The band gap is 1.57 eV for Cd0.9Zn0.1Te and 0.26 eV for BaBiTe₃.